The valence and conduction bands of LaBi2ClO4 are separated by 2.79 eV. KBiO3 is characterized by a bandgap of around 2.04 eV. BaZr0.8Sn0.2O3 exhibits a bandgap of about 4.5 eV. The accepted value for the bandgap of NaBi3O4Cl2 is approximately 3.04 eV. The accepted value for the bandgap of K2Ce(PO4)2 is 2.46 eV. For NiCr2O4, $E_g$ = 1.8 eV. The valence and conduction bands of Gd3Al5O12 are separated by 5.87 eV. In2O3(ZnO)3 has a bandgap of 2.6 eV. The conduction band of Ba0.75Sr1.25ZnWO6 lies 3.58 eV above its valence band. For CuCrO2, $E_g$ = 3.2 eV.